| Compound | $E_g$ (eV) |
|---|---|
| NaAu(IO₃)₄ | 2.6 |
| CeAuAl₃ | 0 |